Task: give the experimental result for ThS2 (Pnma).
Answer: unit cell a = 7.263 Å, b = 4.267 Å, c = 8.617 Å, 22.25 Å³ per atom

Task: give the experimental result for CaFe2As2 (I4/mmm, tetragonal ThCr2Si2-type, 300 K).
Answer: unit cell a = 3.874 Å, c = 11.664 Å

Task: give the experimental result for Cu2P3H12C4N2O8F5 (P1, 100 K).
Answer: unit cell 9.54 Å³ per atom

Q: What unit cell has been measured for TiNi (P-3)?
A: a = 7.341 Å, c = 5.27 Å, 13.66 Å³ per atom.

Task: give the experimental result for Rb4SnS4 (P-43n, 294 K).
Answer: unit cell a = 13.452 Å, 33.81 Å³ per atom

Task: give the experimental result for K2MnP2H2O8F2 (P-1, 120 K).
Answer: unit cell 12.63 Å³ per atom

Task: give the experimental result for C6H10IN2OS (P21/c, 293 K).
Answer: unit cell b = 10.319 Å

Q: What unit cell has been measured for MnTe2O5 (Pbcn)?
A: a = 7.311 Å, b = 10.922 Å, c = 6.171 Å, 15.40 Å³ per atom.

Q: What unit cell has been measured for Pr2Rh3Ga (R-3m, polycrystal)?
A: a = 5.653 Å.

Task: give the experimental result for YAgGa (Imma).
Answer: unit cell a = 4.526 Å, b = 7.066 Å, c = 7.804 Å

Q: What unit cell has been measured for SiO2 (C2/c, powder, 298 K)?
A: b = 4.869 Å.

Q: What unit cell has been measured for K2Zn3SnAs4 (P-3m1, 173 K)?
A: a = 4.199 Å, c = 8.147 Å.

Q: What unit cell has been measured for PtSb1.4Sn0.6 (Pnnm, marcasite (FeAs2-type), Pnnm setting, 300 K)?
A: a = 5.35 Å, b = 6.6 Å, c = 3.93 Å.

Task: give the experimental result for Li2CuP (P-3m1).
Answer: unit cell a = 4.045 Å, c = 7.724 Å, 13.68 Å³ per atom

Task: give the experimental result for FeS2 (Pca21).
Answer: unit cell a = 5.42 Å, b = 5.42 Å, c = 5.42 Å, 13.27 Å³ per atom

Task: give the experimental result for CaTiSiO5 (P21/c).
Answer: unit cell 11.57 Å³ per atom

Task: give the experimental result for NaSbS2 (Fm-3m).
Answer: unit cell a = 5.768 Å

Q: What unit cell has been measured for NdIn4Au2 (Pnma, 293 K)?
A: a = 18.406 Å, b = 4.611 Å, c = 7.407 Å, 22.45 Å³ per atom.

Q: What unit cell has been measured for CePdMg (P-62m)?
A: a = 7.673 Å, c = 4.104 Å.

Task: give the experimental result for EuAg5 (P6/mmm).
Answer: unit cell a = 5.62 Å, c = 4.644 Å, 21.17 Å³ per atom

Task: give the experimental result for NaMo3P3O16 (P-1).
Answer: unit cell 13.00 Å³ per atom

Task: give the experimental result for LiMgP (F-43m, powder, cubic MgAgAs type (C1b, half-Heusler), 300 K).
Answer: unit cell a = 5.998 Å

Q: What unit cell has been measured for AgPd (Fm-3m)?
A: a = 3.982 Å.

Task: give the experimental result for Sr5Cd2Sb5F (Cmcm, 120 K).
Answer: unit cell a = 4.758 Å, b = 22.145 Å, c = 14.727 Å, 29.84 Å³ per atom

Task: give the experimental result for YbC6 (P63/mmc, stage-1 graphite intercalation compound, A-alpha-A-beta stacking).
Answer: unit cell a = 4.32 Å, c = 9.14 Å

Q: What unit cell has been measured for HfReSi (P-62m, powder)?
A: a = 6.924 Å, c = 3.389 Å.

Q: What unit cell has been measured for BaTm2CuO5 (Pnma)?
A: a = 12.101 Å, b = 5.628 Å, c = 7.079 Å, 13.39 Å³ per atom.

Task: give the experimental result for BeF2 (P3121, 100 K).
Answer: unit cell a = 4.739 Å, c = 5.188 Å, 11.21 Å³ per atom

Task: give the experimental result for C9H10N2 (P21, 153 K).
Answer: unit cell a = 6.048 Å, b = 7.312 Å, c = 9.024 Å

Q: What unit cell has been measured for Mn3WO6 (R3, powder, Ni3TeO6-type, hexagonal setting, 290 K)?
A: a = 5.323 Å, c = 14.059 Å.

Q: What unit cell has been measured for Pr3Sn13Rh4 (Pm-3n)?
A: a = 9.698 Å, 22.80 Å³ per atom.

Q: What unit cell has been measured for NaZnP (P4/nmm)?
A: a = 4.066 Å.